Band gap
- CeNi₉Si₄: 0 eV
- CeYbS₃: 1.3 eV
- CePtAl₃: 0 eV
- CePd₂Al: 0 eV
- CeRu₄As₁₂: 0.1 eV
- Ce₂O₃: 2.4 eV
- CeCu₂Ge₂: 0 eV
- Ce₃Al: 0 eV
- CeTmS₃: 1.3 eV
- Ce₂Ni₃Si₅: 0 eV